{"formula": "CaAg (Cmcm)", "source": "measured", "unit cell": "a = 4.058 Å, b = 11.457 Å, c = 4.654 Å"}
{"formula": "H5C6SeBr3 (C2/c, 203 K)", "source": "measured", "unit cell": "15.66 Å³ per atom"}